Values from experiment

Pb0.1Sn0.9Se0.1Te0.9 (Fm-3m, elastic) by measurement -> Debye temperature 191.6 K
NbS2 (P63/mmc, powder, calorimetric) by measurement -> Debye temperature 304 K
Sr2CuTe0.3W0.7O6 (I4/m, calorimetric) by measurement -> Debye temperature 357 K
NaAlSi2O6 (C2/c, elastic) by measurement -> Debye temperature 768 K
Cu2CoSnSe4 (I-42m, ceramic, 97% dense, stannite, elastic, 300 K) by measurement -> Debye temperature 236 K
Hg2Os2O7 (Fd-3m, cubic pyrochlore, calorimetric) by measurement -> Debye temperature 270.2 K
EuPt4Ge12 (Im-3, polycrystal, calorimetric) by measurement -> Debye temperature 212 K
NiSi (Pnma, calorimetric) by measurement -> Debye temperature 497 K
ZrP1.54S0.46 (P4/nmm, tetragonal PbFCl type, calorimetric) by measurement -> Debye temperature 477 K
Fe0.8Co0.2Sb2S4 (Pnma, doped, orthorhombic berthierite, calorimetric) by measurement -> Debye temperature 233 K
YPd2Pb (Fm-3m, calorimetric) by measurement -> Debye temperature 173 K
Ba(AsIr)2 (I4/mmm, polycrystal, calorimetric) by measurement -> Debye temperature 202 K
IrTe2 (C2/m, polycrystal, calorimetric) by measurement -> Debye temperature 240 K
LaNiGa2 (Cmcm, polycrystal, calorimetric) by measurement -> Debye temperature 294 K
YV2Al20 (Fd-3m, ceramic, cubic CeCr2Al20 type, calorimetric) by measurement -> Debye temperature 420 K
SnCo3N (Pm-3m, calorimetric) by measurement -> Debye temperature 275 K
SiO2 (P42/mnm, elastic) by measurement -> Debye temperature 1183 K
ZrRuP (P-62m, calorimetric) by measurement -> Debye temperature 345 K
LaSe (Fm-3m, calorimetric) by measurement -> Debye temperature 231 K
WSi2 (I4/mmm, elastic) by measurement -> Debye temperature 625 K
C (Fd-3m) by measurement -> Debye temperature 2230 K
Nb0.85Zr0.15 (Im-3m, calorimetric) by measurement -> Debye temperature 258.2 K
Fe3O4 (Cc, calorimetric) by measurement -> Debye temperature 460 K
Ir0.91Se2 (Pa-3, calorimetric) by measurement -> Debye temperature 249 K
Mo0.95Re0.05 (Im-3m, calorimetric) by measurement -> Debye temperature 450 K
LaPtSi (I41md, ceramic, tetragonal, ordered derivative of alpha-ThSi2 type, calorimetric) by measurement -> Debye temperature 250 K
NbS2 (R3m, 3-layer polytype, powder, calorimetric) by measurement -> Debye temperature 361 K
CeRh3B2 (P6/mmm, calorimetric) by measurement -> Debye temperature 432 K
Ni4Sb8.2Sn3.8 (Im-3, 99% dense, elastic) by measurement -> Debye temperature 252 K
TiV (Im-3m, calorimetric) by measurement -> Debye temperature 262 K
UB2Ru3 (P6/mmm, calorimetric) by measurement -> Debye temperature 249 K
La(AlGe)2 (P-3m1, calorimetric) by measurement -> Debye temperature 306 K